CuGa0.75In0.25Se2 is characterized by a band gap of around 1.46 eV.

PuPt2In7 is a metal, with no band gap.

Ce2CoIn8 has a band gap of 0 eV. It is a metal.

The conduction band of indium(III) nitride (InN) lies approximately 0.7 eV above its valence band.

What is the band gap of CeIn3? It has none, as it is a metal.

Ba5In4Te4S7 is characterized by a band gap of around 2.13 eV.